What is the energy gap of LaLuO3? It is around 5.6 eV. LuSi is a metal ($E_g$ = 0 eV). Take the energy gap of Lu2SO2 to be 4.48 eV. How wide is the energy gap in Lu2S3? It's 3.18 eV. What is the energy gap of Lu2NiMnO6? It is about 1.56 eV. What is the energy gap of Li2CoSn3S8? It is around 1.36 eV.